Energy gap
- Ag₅Cd₈: 0 eV
- Na₆CdS₄: 2.92 eV
- CsCdDySe₃: 2.57 eV
- CdHgC₄(SN)₄: 3.27 eV